Some typical values of the bandgap are 0.65 eV for NaSnAs and 3.13 eV for NaBiMo1.5W0.5O8.